Values from experiment

## YbIn5Co (P4/mmm, roughly, at 20 K, by x-ray absorption, on a powder)
Experimental results
lanthanide valence: 2.3

## YbInCu4 (F-43m, in the phase below its first-order valence transition, below 42 K, by resonant x-ray emission spectroscopy)
Experimental results
lanthanide valence: 2.8